Reported measurements

## BaCl2 (Pnma, powder, at 589 nm, least principal value)
Measured results
refractive index: 1.73

## Li2SO4 (P21/c, powder, at 589 nm, middle principal value)
Measured results
refractive index: 1.472

## PbSeO3 (P21/m)
Measured results
refractive index: 2.14

## NaSi3BO8 (P-1, at 589 nm, middle principal value)
Measured results
refractive index: 1.565

## SrMoO4 (I41/a, at 1800 nm, along c)
Measured results
refractive index: 1.8683

## AlAsO4 (P42/mnm, at 589 nm, along c)
Measured results
refractive index: 1.95

## Mn3O4 (I41/amd, at 671 nm, along c)
Measured results
refractive index: 2.15

## HgS (P3221, at 598.5 nm, along c)
Measured results
refractive index: 3.256

## SiC (P63mc, in the basal plane)
Measured results
refractive index: 2.5513

## Na2SO4 (Fddd, powder, at 589 nm, greatest principal value)
Measured results
refractive index: 1.481

## AgBr (Fm-3m, at 589.3 nm)
Measured results
refractive index: 2.253

## RbIO4 (I41/a, powder, at 589 nm, along c)
Measured results
refractive index: 1.621

## Al0.998Fe0.002HO2 (Cmcm, at 589 nm, greatest principal value)
Measured results
refractive index: 1.668

## K0.87Na0.13AlSiO4 (P63, in the basal plane)
Measured results
refractive index: 1.537

## Cu(AsO2)2 (P42/mbc, in the basal plane)
Measured results
refractive index: 1.9

## C (Fd-3m, at 600 nm, diamond cubic)
Measured results
refractive index: 2.414

## NiSO10H12 (P41212, powder, at 589 nm, along c)
Measured results
refractive index: 1.487

## CdSb (Pbca, along c)
Measured results
refractive index: 4.56

## Si (Fd-3m, at 2000 nm)
Measured results
refractive index: 3.4524

## Mg0.23Zn0.77O (P63mc, in the basal plane)
Measured results
refractive index: 1.822

## N2H8TeCl6 (Fm-3m, powder, at 589 nm)
Measured results
refractive index: 1.895

## CdSO5H2 (P21/c, powder, at 589 nm, greatest principal value)
Measured results
refractive index: 1.642

## Al0.411Ga0.589As (F-43m, at 1550 nm, zinc blende, 293 K)
Measured results
refractive index: 3.177

## KNO3 (Pnma, powder, at 589 nm, middle principal value)
Measured results
refractive index: 1.505